Reported measurements

Experiment gives CeIn3 (Pm-3m, from the magnetic susceptibility, on a single crystal) a Curie-Weiss temperature of -56.5 K.